| Compound | Energy gap (eV) |
|---|---|
| Al2NpPd5 | 0 |
| K2PdBr4 | 1.82 |
| Pb2Pd(SeO3)2Cl2 | 1.96 |
| YbPdCu4 | 0 |